Reported measurements

| composition | Vickers hardness [GPa], lab-measured |
|---|---|
| Al2(FeSi)3 (P-1, polycrystal, 98% dense) | 8.65 |
| Sc (P63/mmc) | 0.686 |
| ZrC (Fm-3m, polycrystal, 97.3% dense, load 9.8 N) | 16.7 |
| Cr2B (Fddd, load 0.49 N) | 13.2 |
| ScRh3B (Pm-3m) | 9.6 |
| TiPt (Pmma, polycrystal, load 98 N) | 2.47 |
| PbS (Fm-3m, polycrystal) | 0.72 |
| TaB2 (P6/mmm) | 25.6 |
| Mg0.9952Cr0.0048MoO4 (C2/m, along a) | 2.69 |
| Ag2Se (P212121, load 0.98 N) | 0.333 |
| W0.188Mo0.812 (Im-3m, load 9.81 N, 300 K) | 1.97 |
| Pt0.116Rh0.884 (Fm-3m) | 1.22 |
| MnWO4 (P2/c, (100) face, load 0.98 N) | 2.88 |
| Nb3B4 (Immm, load 0.29 N) | 22.5 |
| HfTa4C4.7 (Fm-3m, 97.7% dense, load 9.81 N) | 17.1 |
| Fe3C (Pnma, polycrystal, load 0.98 N, 295 K) | 10 |
| ZrC (Fm-3m) | 25.8 |
| HfN (Fm-3m) | 16 |
| Ta0.9733Re0.0267 (Im-3m) | 1.94 |
| TeO2 (P43212, load 0.049 N) | 3.96 |
| KH2AsO4 (I-42d) | 1.42 |
| CaB6 (Pm-3m, load 0.29 N) | 26.5 |
| WC (P-6m2) | 27.4 |
| BaSO4 (Pnma, load 0.98 N) | 1.22 |